The bandgap is 1.92 eV for AgInO2, 0 eV for U2Pt2In, 3.3 eV for GaInO3, 0.48 eV for In0.93Ga0.07As, 0.94 eV for CuIn5Te8, 0.7 eV for In3As2P, 1.35 eV for InP, 1.53 eV for CuInS2, 0 eV for In3Sn and 3.5 eV for CsIn0.33W1.67O6.